Measured properties

In the laboratory, Cs4Ge4Se10 (C2/c, 294 K) shows a unit cell of a = 16.348 Å, b = 16.49 Å, c = 9.771 Å.

In the laboratory, PbBi2Te4 (R-3m, powder) shows a unit cell of a = 4.442 Å, c = 41.778 Å.

In the laboratory, Li2CN2 (I4/mmm) shows a unit cell of a = 3.687 Å, c = 8.668 Å, 11.78 Å³ per atom.

According to lab measurements, ErAuSn (F-43m) has a unit cell of a = 6.605 Å.

According to lab measurements, ErMn2Ge2 (I4/mmm, polycrystal, 300 K) has a unit cell of a = 3.965 Å, c = 10.837 Å.

In the laboratory, CdSbS2Br (C2/m, 293.15 K) shows a unit cell of b = 3.931 Å.

In the laboratory, RbHSO4 (P21/c) shows a unit cell of 15.04 Å³ per atom.

According to lab measurements, YbZn2P2 (P-3m1) has a unit cell of a = 4.035 Å, c = 6.774 Å.